When Sr3Fe2O5 (Immm, at 1.4 K, by neutron diffraction, on a powder, for Fe) is measured, the ordered moment is 2.76 μB.
When ErSn1.08Ge0.92 (Cmcm, for Er, 1.5 K) is measured, the ordered moment is 7.76 μB.
When Ba2Fe4(SeS)3 (Pnma, for Fe, 1.5 K) is measured, the ordered moment is 2.8 μB.
When TbAuIn (P-62m, powder, for Tb, 1.5 K) is measured, the ordered moment is 8.98 μB.
When NdCo2P2 (I4/mmm, powder, for Co, 2 K) is measured, the ordered moment is 0.79 μB.
When Tm0.9Fe6Sn6 (P6/mmm, for Fe, 2 K) is measured, the ordered moment is 2.3 μB.
When CaMn2Bi2 (P-3m1, trigonal CaAl2Si2-type, for Mn) is measured, the ordered moment is 3.85 μB.
Researchers measured CoF2 (P42/mnm, at a low temperature, for Co) and found that its ordered moment is 2.57 μB.
Researchers measured RbMnBi (P4/nmm, powder, for Mn, 4.2 K) and found that its ordered moment is 4.24 μB.
When CePdAl3 (Cmcm, orthorhombic, for Ce, 2.4 K) is measured, the ordered moment is 1.672 μB.
When LaFeO3 (Pnma, orthorhombic perovskite, for Fe) is measured, the ordered moment is 3.9 μB.
When Cr0.833Fe0.167 (Im-3m, for Cr, 4.2 K) is measured, the ordered moment is 0 μB.
Researchers measured CrSb2 (Pnnm, marcasite, for Cr) and found that its ordered moment is 1.94 μB.
Researchers measured BaNd2CoO5 (Immm, powder, for Co, 1.5 K) and found that its ordered moment is 3.08 μB.
When Nd(MnGe)2 (I4/mmm, for Mn, 2 K) is measured, the ordered moment is 2.7 μB.
When TbAlCu (P-62m, for Tb, 2 K) is measured, the ordered moment is 7.7 μB.
When Fe0.7Co0.3Pt (P4/mmm, 22 nm, L1_0 ordered, for Fe, 300 K) is measured, the ordered moment is 2.45 μB.
When Pr3CoGe2 (Pnma, powder, for Pr, 2 K) is measured, the ordered moment is 3.03 μB.
When V5S8 (C2/m, for V) is measured, the ordered moment is 1.5 μB.
Researchers measured MnV2O4 (I41/a, tetragonal distorted spinel, for V) and found that its ordered moment is 0.95 μB.
Researchers measured YVO3 (Pnma, low-temperature perovskite phase (below 75 K), for V) and found that its ordered moment is 1.72 μB.
When LiFeGe2O6 (P21/c, at 1.5 K, by neutron diffraction, for Fe) is measured, the ordered moment is 4.48 μB.
Researchers measured SrMnGe (P4/nmm, powder, for Mn) and found that its ordered moment is 3.29 μB.
Researchers measured Ca3ZnMnO6 (R-3c, powder, for Mn) and found that its ordered moment is 2.43 μB.
Researchers measured UBi2 (P4/nmm, for U) and found that its ordered moment is 2.1 μB.
When HoCrWO6 (Pna21, powder, polar orthorhombic, ordered Cr/W, for Ho, 2 K) is measured, the ordered moment is 8.7 μB.
When Mn3Pt (Pm-3m, give or take 0.3, at 77 K, by neutron diffraction, on a powder, for Mn) is measured, the ordered moment is 3 μB.
When MnGeO3 (R-3, at 4.2 K, by neutron diffraction, on a powder, for Mn) is measured, the ordered moment is 4.6 μB.
Researchers measured PrMgSn (I4/mmm, powder, for Pr, 2 K) and found that its ordered moment is 2.48 μB.
When CeScSi (P-1, powder, for Ce, 1.5 K) is measured, the ordered moment is 1.51 μB.
When SrCo1.88Ni0.12As2 (I4/mmm, for Co) is measured, the ordered moment is 0.13 μB.
When NpPd3 (Pm-3m, give or take 0.1, below 45 K, by neutron diffraction, on a quenched sample, for Np) is measured, the ordered moment is 2 μB.